formula & method & unit cell \\
\hline
TmTl (Pm-3m) & experiment & a = 3.711 Å, 25.55 Å³ per atom \\
U2Al19Co6 (C2/m) & experiment & 15.50 Å³ per atom \\